For C14H10, the band gap is approximately 3.9 eV. What is the band gap of Y2C? It has none, as it is a metal. Zr2SC is metallic, so its band gap is 0 eV. For KCdCO3F, Eg = 5.11 eV. V2GeC has a band gap of 0 eV. It is a metal. How wide is the band gap in C24H26N2O2S2? It's about 2.74 eV.